DyOCl has a forbidden gap of approximately 5.72 eV. With a forbidden gap of 3.9 eV, Cs2SnCl6 is a wide-gap material. The valence and conduction bands of CoCl2 are separated by 3.35 eV. GdBi2ClO4 exhibits a forbidden gap of around 2.34 eV.